Experiments find that Nb6Ti (Im-3m, McMillan) has an electron–phonon coupling constant of 0.83.
Experiments find that NbTiZr (Im-3m, McMillan) has an electron–phonon coupling constant of 0.874.
Experiments find that HfNbTiVZr (Im-3m, McMillan) has an electron–phonon coupling constant of 0.653.
Experiments find that LaIrAs (I41md, McMillan) has an electron–phonon coupling constant of 0.58.
Experiments find that BaIr2 (Fd-3m, polycrystal, McMillan) has an electron–phonon coupling constant of 0.63.
Experiments find that V (Im-3m, tunnelling) has an electron–phonon coupling constant of 0.82.
Experiment gives Au2Pb (Pbcn, orthorhombic distorted Laves phase, McMillan) an electron–phonon coupling constant of 0.58.
Experiment gives CuTe2 (Pa-3, McMillan) an electron–phonon coupling constant of 0.5.
Experiments find that LiTi2O4 (Fd-3m, polycrystal, McMillan) has an electron–phonon coupling constant of 0.71.
Experiments find that CaOs4P12 (Im-3, ceramic, filled skutterudite, McMillan) has an electron–phonon coupling constant of 0.47.
Experiment gives LaRu4P12 (Im-3, McMillan) an electron–phonon coupling constant of 0.65.
Experiment gives BiPt (P63/mmc, by McMillan's formula from the critical temperature, on a single crystal) an electron–phonon coupling constant of 0.526.